| Material | Band-gap energy (eV) |
|---|---|
| KVO₃ | 3.1 |
| WO₃ | 2.7 |